Pb4Pt
Band gap: 0 eV

Pt
Band gap: 0 eV